Experiments find that SrTiO3 (Pm-3m, corrected for trapping at vacancies by a simple model, at room temperature, by positron annihilation lifetime spectroscopy, on a Nb-doped single crystal) has a positron lifetime of 149 ps.
Experiments find that Ti (P63/mmc, on an annealed sample) has a positron lifetime of 145 ps.